Band gap
- DyMn₂O₅: 1.78 eV
- MnSiN₂: 3.5 eV